Cs2FeAgCl6 exhibits a band gap of 1.55 eV.

CsSnCl0.3Br2.7 is known to have a band gap of 1.87 eV.

It takes 1.52 eV to lift an electron across the band gap of Te3Cl2.

RbAuCl4 has a band gap of around 2.37 eV.

$E_g$(Cs2SnCl2.35Br3.65) = 3.4 eV.

Another example is Bi12O15Cl6, with a band gap of around 2.54 eV.